Some typical values of the band-gap energy are 0 eV for B2Ru3Th, 7.5 eV for YAl3(BO3)4, 0.28 eV for YMoB4 and 1.0 eV for CaB6.